The band-gap energy is 3.1 eV for RbMoO3(IO3), 4.59 eV for Ba2Cd(BO2)6, 3.29 eV for HoCrO3, 3.4 eV for PbHfO3, 2.71 eV for BiYWO6 and 2.6 eV for NaBiO3.